Values from experiment

BaPt5 (P6/mmm) by measurement -> melting point 2123 K